The valence and conduction bands of Cd0.2995Hg0.7005Te are separated by 0.23 eV. Hg₃NbF₆ has no band gap: it is a metal. Another example is Cs₂HgSe₂, with a band gap of around 2.9 eV. Cu₂HgGeS₄ possesses a band gap of about 1.6 eV. Mercuric bromide (HgBr₂) is known to have a band gap of 3.6 eV. Hg₃Se₂Cl₂ has a band gap of approximately 3.2 eV. HgTlS₂ is known to have a band gap of approximately 1.28 eV. Hg₂GeSe₄ is a semiconductor. Its band gap is approximately 1.17 eV. Mercury indium selenide is a semiconductor whose band gap is about 1.45 eV. With a band gap of 1.55 eV, Rb₂Hg₆S₇ is a semiconductor.